Experiment gives UFe6Ga6 (Immm, 5 K) a saturation moment per atom of 0.9462 μB. Experiments find that Ca2CoOsO6 (P21/c, powder, 5 K) has a saturation moment per atom of 0.177 μB. Experiment gives FeGe (P213, film, cubic B20, 5 K) a saturation moment per atom of 0.462 μB. Experiments find that Sr3CuIrO6 (C2/c, chain structure of alternating CuO4 plaquettes and IrO6 octahedra) has a saturation moment per atom of 0.05455 μB.